Laboratory data

La2P3H3O9 (Pnma, 295 K) | measured | unit cell a = 8.305 Å, b = 14.579 Å, c = 7.059 Å, 12.57 Å³ per atom